Reported measurements

- BaSi2 (Pnma): Volume per atom of BaSi2 in the cubic P4332 (SrSi2-type) phase at ambient pressure, smaller than the 28.99 A^3 per atom of the orthorhombic Pnma phase: value (experimental) 25.24 A^3/atom
- Zr (Im-3m, polycrystal, 295 K): Volume per atom of bcc (beta) Zr compressed to 79.9 GPa at room temperature (down from 17.514 A^3 at 36.0 GPa): value (experimental) 14.626 A^3/atom
- Ta (Im-3m, 300 K): Volume per atom of bcc Ta compressed to 20.8 GPa in helium at 300 K (1986 ruby scale), down from 18.033 A^3 at ambient pressure: value (experimental) 16.449 A^3/atom